The band gap of FeGa2.724Al0.276 is 0.42 eV. The conduction band of FeSi2 lies around 0.85 eV above its valence band.